Take the bandgap of LiBa₂InS₄ to be around 3.05 eV. It takes about 3.47 eV to lift an electron across the bandgap of Na₆ZnS₄.